Measured properties

By experiment, one obtains for Zn0.97Cr0.03S (P63mc, nanostructure) a unit cell of a = 3.799 Å.
Measurements on SnH2CPO3 (P21/c, 293 K) yield a unit cell of 12.44 Å³ per atom.
By experiment, one obtains for Zn0.858Mg0.142O (P63mc) a unit cell of a = 3.253 Å, c = 5.189 Å.
Measurements on Cs2TeMo2P2O14 (Pbcn) yield a unit cell of a = 12.367 Å, b = 9.491 Å, c = 11.515 Å, 16.09 Å³ per atom.
Measurements on P3Pb5ClO12 (P63/m) yield a unit cell of a = 9.998 Å, c = 7.344 Å, 15.14 Å³ per atom.
Measurements on Cs2ZrCl6 (Fm-3m, 295 K) yield a unit cell of a = 10.407 Å.
Measurements on Eu3Ir4Ge4 (I-43m) yield a unit cell of a = 7.658 Å.
Measurements on Ba0.205Eu0.793Ti1.03O2.97 (Pm-3m) yield a unit cell of a = 3.92 Å.
By experiment, one obtains for NdAl7Au3 (R-3c) a unit cell of a = 8.089 Å, c = 21.044 Å, 18.07 Å³ per atom.
By experiment, one obtains for C7H2BrF4NO (P-1, 143 K) a unit cell of 12.15 Å³ per atom.
Measurements on K3HPtS2Cl2O6 (Cmc21) yield a unit cell of a = 15.134 Å, b = 10.49 Å, c = 7.054 Å, 18.66 Å³ per atom.
By experiment, one obtains for Ba2YIr0.78Sb0.22O6 (Fm-3m, cubic double perovskite, 300 K) a unit cell of a = 8.364 Å.
By experiment, one obtains for Sr2InO3CuSe (P4/nmm, powder) a unit cell of c = 15.821 Å.
By experiment, one obtains for Ni50Ti30Hf20 (P21/m) a unit cell of a = 3.063 Å, b = 4.083 Å, c = 4.89 Å.
Measurements on CeCu2Si0.802Ge1.198 (I4/mmm, 27 K) yield a unit cell of a = 4.106 Å, c = 10.01 Å.
Measurements on Tb3CoGe2 (Pnma, polycrystal) yield a unit cell of a = 11.494 Å, b = 4.17 Å, c = 11.103 Å.
Measurements on YbBr2 (Pbca, powder) yield a unit cell of c = 7.379 Å.
By experiment, one obtains for TaH8C6SN2Cl5 (P21/c, 223 K) a unit cell of 14.85 Å³ per atom.
By experiment, one obtains for BH3CNCl (P-1, 100 K) a unit cell of 11.54 Å³ per atom.
By experiment, one obtains for RbInS2 (C2/c) a unit cell of 29.33 Å³ per atom.
Measurements on CH4O2N5 (P21/c, 298 K) yield a unit cell of 8.71 Å³ per atom.
Measurements on Lu2BiO2 (I4/mmm, powder) yield a unit cell of a = 3.808 Å.
By experiment, one obtains for C2H5O4N6 (C2/c, 296 K) a unit cell of 10.27 Å³ per atom.
Measurements on Ti7Br16 (Pnnm) yield a unit cell of a = 10.577 Å, b = 15.228 Å, c = 7.276 Å, 25.48 Å³ per atom.
By experiment, one obtains for Ta3As (C2/c) a unit cell of 17.00 Å³ per atom.
By experiment, one obtains for C18H16Cl2N4Pd (P-1, 293 K) a unit cell of a = 7.166 Å, b = 7.916 Å, c = 9.529 Å.
Measurements on Cs13Nb2In6As10 (P-1, 293 K) yield a unit cell of 36.84 Å³ per atom.
Measurements on In2S3 (I41/amd, powder, tetragonal) yield a unit cell of a = 7.617 Å, c = 32.32 Å.
Measurements on Zn0.91Al0.09O (P63mc) yield a unit cell of a = 3.245 Å, c = 5.195 Å.
Measurements on Sb2Te2.8Se0.2 (R-3m, rhombohedral tetradymite, hexagonal setting, 300 K) yield a unit cell of a = 4.24 Å, c = 30.313 Å.
Measurements on VClO (Pmmn) yield a unit cell of a = 3.3 Å, b = 3.78 Å, c = 7.91 Å, 16.44 Å³ per atom.
Measurements on CeB7IO15 (P21/c, 100 K) yield a unit cell of 14.36 Å³ per atom.